BaO3Os
Band gap: 0 eV

AlOs
Band gap: 0 eV

CeOs4P12
Band gap: 0.3 eV

HfOs2
Band gap: 0 eV

NpOs2
Band gap: 0 eV

Os2Y
Band gap: 0 eV